| Crystal | Eg (eV) |
|---|---|
| Pr0.5Sr0.5MnO3 | 0.3 |
| Cd0.89Mn0.11Te | 1.75 |
| La₂MnNiO₆ | 1.4 |
| manganese diboride (MnB₂) | 0 |
| Ca0.95Mn0.05MoO4 | 3.76 |
| YMn₂O₅ | 1.21 |
| manganese monoxide | 3.6 |
| Mn₄Si₇ | 0.6 |
| Lu₂NiMnO₆ | 1.56 |
| MnAl₃ | 0 |